The valence and conduction bands of Hg₃Se₂Br₂ are separated by about 2.22 eV.

For Cs₂ZnGe₃Se₈, $E_g$ = 2.31 eV.

Another example is CuInSnSe₄, with a band gap of 0.71 eV.

The accepted value for the band gap of Se (hexagonal) is around 1.8 eV.

With a band gap of 2.95 eV, Al₂CdSe₄ is a semiconductor.

In2FeS3.6Se0.4 is known to have a band gap of 1.33 eV.